The valence and conduction bands of K2Pb3C3O9F2 are separated by around 4.32 eV. Take the forbidden gap of BaSF to be about 2.7 eV. For SnB2O3F2, the forbidden gap is 5.1 eV. RbF's forbidden gap is 10.3 eV. The valence and conduction bands of CsF are separated by about 9.9 eV. The forbidden gap of BaTeH2(OF2)2 (5.9 eV) is narrower than that of BaBrF (8.3 eV). For PbClF, the forbidden gap is 5.2 eV. BiOF (Eg = 3.6 eV) is a wide-gap material. GaF3 is an insulator. Its forbidden gap is 9.8 eV.